Bi₆Fe₂Ti₃O₁₈
Bandgap: 2.5 eV

LaTaON₂
Bandgap: 2.0 eV

Y₂Ir₂O₇
Bandgap: 0.4 eV

Bi₄ClI₃O₄
Bandgap: 1.81 eV

Y₃GaO₆
Bandgap: 5.49 eV

PbO (tetragonal)
Bandgap: 1.9 eV

Mg₃(VO₄)₂
Bandgap: 3.85 eV

Y₃Fe₅O₁₂
Bandgap: 2.8 eV

HoCrO₃
Bandgap: 3.29 eV

NiWO₄
Bandgap: 2.97 eV